Values from experiment

As measured, Ti (Im-3m) is found to have a melting point of 1945 K.

As measured, Cs3LaBr6 (Fm-3m) is found to have a melting point of 1013 K.

In2O3 (Ia-3) was studied experimentally, and its melting point equals 2185 K.

C10H12N2O4 (P-1) was studied experimentally, and its melting point equals 485 K.